The energy gap of Cu0.88Ga0.815Ge0.17S2 is about 2.15 eV. It takes approximately 2.18 eV to lift an electron across the energy gap of AgGaO2 (β).